Band gap
- TbMn2O5: 1.4 eV
- Mn5Si3: 0 eV
- Ba2MnO2Ag1.86Se2: 1.18 eV
- MnO2 (β): 0.26 eV
- IrMn3: 0 eV
- yttrium nickel manganite (Y2NiMnO6): 1.68 eV
- manganese thiophosphate (MnPS3): 3.0 eV
- lutetium manganite (LuMnO3): 1.1 eV
- MnAl3: 0 eV
- PdMn: 0 eV